Band-gap energy
- UPt: 0 eV
- ThPt₂B₂C: 0 eV